[lab-measured] C4H5N2Se (C2/c, 293 K): unit cell = 11.21 Å³ per atom
[lab-measured] Sr3Ir2O7 (Ccce): unit cell = a = 5.522 Å